{"formula": "BN (P-6m2, powder): Pressure derivative of the bulk modulus, dB0/dp, of BN in the wurtzite phase, at room temperature (positive means stiffening under compression); the wurtzite phase's own value, not a difference", "source": "measured", "value [1]": 4.9}
{"formula": "NaCl (Fm-3m, polycrystal, 300 K): Cell volume of rock-salt NaCl at 6.66 GPa and 300 K relative to that at ambient pressure, V/V0 (below 1 is contraction); pressure derived from simultaneously measured sound speeds and density", "source": "measured", "value [1]": 0.8355}
{"formula": "BaTiO3 (R3m, 4.2 K): EPR g factor of an isolated Pt3+ ion (5d7, spin 1/2, one electron more than Pt4+) on a Ti site of rhombohedral BaTiO3 at 4.2 K, with the field parallel to the centre's tetragonal Jahn-Teller axis, at zero stress", "source": "measured", "value [1]": 1.958}
{"formula": "AgBr (Fm-3m): Pressure derivative of the isothermal bulk modulus of rock-salt AgBr, dB/dP at zero pressure (positive: stiffens under hydrostatic compression), from a second-order fit with B0 = 377.7 kbar", "source": "measured", "value [1]": 7.49}
{"formula": "SnO2 (P42/mnm): Mode Grüneisen parameter (B/ω)(dω/dP) of the Eg Raman mode near 475 cm-1 under hydrostatic pressure (positive: frequency rises under compression)", "source": "measured", "value [1]": 1.52}
{"formula": "Zn0.79Be0.21Te (F-43m, zincblende): B0' at 0 GPa, Birch-Murnaghan fit", "source": "measured", "value [1]": 4.03}
{"formula": "BiTeBr (P3m1, powder, ordered layered BiTeI-type, P3m1, 300 K): B0' from Murnaghan fit to measured compression curve up to 4.93 GPa", "source": "measured", "value [1]": 7.5}
{"formula": "In (I4/mmm, powder, 78 K): axial ratio c/a of the face-centred tetragonal cell (1 for fcc) at 78 K, in In with 8.000 at.% Sn", "source": "measured", "value [1]": 1.1075}
{"formula": "Cu (Fm-3m): Fractional change of resistivity per unit elastic strain, (dρ/ρ)/dε, of a copper wire 0.258 mm in diameter under uniaxial (not biaxial) tension, with the current along the pull and the change of shape taken off; positive means that stretching raises the resistivity (thinner wires gave less, down to 0.90)", "source": "measured", "value [1]": 1.6}
{"formula": "Fe3GeTe2 (P63/mmc, 173 K): Site preference of Fe vacancies: fractional occupancy (1 = full) of the 11-fold Fe(2) site in Fe2.71GeTe2, where the 10-fold Fe(1) site stays fully occupied", "source": "measured", "value [1]": 0.71}
{"formula": "AlPO4 (P3221): Mode Grüneisen parameter (-dln(frequency)/dln(volume)) of the 216 cm-1 A1 soft Raman mode of berlinite under hydrostatic pressure; positive means the mode stiffens on compression", "source": "measured", "value [1]": 3.45}
{"formula": "Ta (Im-3m, 300 K): Pressure derivative of the bulk modulus, K0' = dK/dP at zero pressure (positive means stiffening under compression), of bcc Ta, from a Vinet fit to its volume over 0-105 GPa at 300 K with pressures on Holzapfel's revised 2003 ruby scale (V0 = 18.033 A^3/atom, K0 = 194 GPa)", "source": "measured", "value [1]": 3.55}